The energy gap is 1.63 eV for Ba2GaSe4 and 2.5 eV for GaS.